Table 1. Band gap of some solids
Material	$E_g$ (eV)
CsBaAsS4	2.91
Cs2Te	3.3